Some typical values of the band gap are 5.58 eV for BaBrI, 0.1 eV for BiBr0.5I0.5, 1.75 eV for BiOBr0.125I0.875 and 3.55 eV for Cs2SnCl2.68Br3.32.